Laboratory data

By experiment, one obtains for MnBi (P63/mmc, in size, the intrinsic part, with the magnetisation along c, from the anomalous Hall resistivity, on a single crystal) an anomalous hall conductivity of 187 S/cm.